KTiAsO₅
Band-gap energy: 3.29 eV

CdGeAs₂
Band-gap energy: 0.53 eV

CaKFe₄As₄
Band-gap energy: 0 eV

ZnSnAs₂
Band-gap energy: 0.7 eV

ZnGeAs₂
Band-gap energy: 1.15 eV

GaAs
Band-gap energy: 1.42 eV

Nb₃As
Band-gap energy: 0 eV

Pb₁₉As₂₆S₅₈
Band-gap energy: 1.59 eV

GaAs0.4P0.6
Band-gap energy: 2.1 eV

Cs₂SnAs₂Se₉
Band-gap energy: 1.45 eV